Another example is dysprosium vanadate (DyVO₄), with a band gap of 3.72 eV.

Another example is Gd₂FeSbO₇, with a band gap of 2.15 eV.

Sb₅O₇I is a wide-gap material. Its band gap is 3.3 eV.

With a band gap of 3.7 eV, K₃GeS₃(OH)(H₂O) is a wide-gap material.

It takes approximately 3.22 eV to lift an electron across the band gap of zinc molybdate (ZnMoO₄).

The conduction band of silver(I) tungstate lies approximately 3.21 eV above its valence band.

Cupric selenite is a wide-gap material with a band gap of about 3.9 eV.

The band gap in neodymium orthoferrite (NdFeO₃) amounts to 2.06 eV.

The valence and conduction bands of zinc antimonate are separated by around 3.38 eV.

Barium orthoplumbate has a 1.7 eV band gap.